NbC (Fm-3m) | measured | melting point 3773 K
W2B (I4/mcm) | measured | melting point 2943 K
LaZn2 (Imma) | measured | melting point 1125 K
KAgPSe3 (P21/c, powder) | measured | melting point 815 K
C3H6O (P21/c) | measured | melting point 171.6 K
CsCu2I3 (Cmcm) | measured | melting point 656 K
Bi2Rh3SSe (C2/m) | measured | melting point 1166 K
PuO2 (Fm-3m) | measured | melting point 3017 K
C6H14 (P-1) | measured | melting point 177.9 K
Sb2S3 (Pnma) | measured | melting point 839 K
TaSi2 (P6222) | measured | melting point 2313 K
Ti (Im-3m) | measured | melting point 1941 K
PbF2 (Fm-3m) | measured | melting point 1095 K
AuAl2 (Fm-3m) | measured | melting point 1333 K
KH4F5 (I41/a) | measured | melting point 345 K
TeF4 (P212121) | measured | melting point 402 K
BiTeI (P3m1) | measured | melting point 833 K
MnAs (P63/mmc) | measured | melting point 1208 K
Yb2Pb (Pnma) | measured | melting point 1519 K
C3H5N2OBr (P21/c) | measured | melting point 394 K
LaNi5 (P6/mmm) | measured | melting point 1588 K
ZnWO4 (P2/c, powder) | measured | melting point 1486 K
GeO2 (P3221) | measured | melting point 1389 K
SrF2 (Fm-3m) | measured | melting point 1736 K
Zr5Ge3 (P63/mcm) | measured | melting point 2603 K
Sm26Ru8In9 (P4/mbm, polycrystal) | measured | melting point 1096 K
K2H5F7 (P21/c) | measured | melting point 337 K
C24H20Si (P-421c) | measured | melting point 505.1 K
BaCl2 (Fm-3m) | measured | melting point 1234 K
Bi12GeO20 (I23) | measured | melting point 1203 K
C13H16Ru (P212121) | measured | melting point 302 K
C10H18 (P21/c) | measured | melting point 242.7 K